For Cs2SnAs2Se9, $E_g$ = 1.45 eV. The conduction band of Cs2SnCl5.11Br0.89 lies 4.42 eV above its valence band. CoSn3 is metallic, so its gap is 0 eV. Tin(IV) iodate (Sn(IO3)4) possesses a gap of around 3.96 eV. Take the gap of dicalcium stannide to be around 0.9 eV. U3Au3Sn4 is metallic, so its gap is 0 eV. Cu1.85Zn0.66Cd0.44SnS4.1 is known to have a gap of 1.41 eV. The gap of Pb0.93Sn0.07Te is 0.16 eV. What is the gap of neodymium tin oxide (Nd2Sn2O7)? It is 3.5 eV. For SrCdSnS4, $E_g$ = 2.05 eV.